Laboratory data

## LaB6 (Pm-3m, polycrystal, load 9.8 N)
Measured results
Vickers hardness: 17.2 GPa

## Pt (Fm-3m)
Measured results
Vickers hardness: 0.441 GPa

## ScRh3 (Pm-3m, polycrystal)
Measured results
Vickers hardness: 1.9 GPa

## Nb2.8SiNi2O0.44 (Fd-3m, load 29.4 N)
Measured results
Vickers hardness: 12.6 GPa

## V3Ge (Pm-3n, polycrystal)
Measured results
Vickers hardness: 7.9 GPa

## Y3Fe5O12 (Ia-3d)
Measured results
Vickers hardness: 12.1 GPa

## Pt0.99Pd0.08Se2 (P-3m1, load 0.196 N)
Measured results
Vickers hardness: 0.853 GPa

## Cr23C6 (Fm-3m)
Measured results
Vickers hardness: 16.2 GPa

## SnO2 (P42/mnm, load 0.98 N)
Measured results
Vickers hardness: 12.8 GPa

## Ta0.9416Re0.0584 (Im-3m)
Measured results
Vickers hardness: 2.87 GPa

## Pt0.936Ni0.064 (Fm-3m, load 9.81 N)
Measured results
Vickers hardness: 1.07 GPa

## PuNi3 (R-3m, polycrystal, load 0.245 N)
Measured results
Vickers hardness: 5.64 GPa